Cs3Bi2Br4.44I4.56 is characterized by a bandgap of 2.13 eV.

Take the bandgap of CsPbBr2Cl to be approximately 2.57 eV.

Silver(I) bromide (AgBr)'s bandgap is about 2.6 eV.

Cs2AgBr2I is a wide-gap material with a bandgap of about 3.53 eV.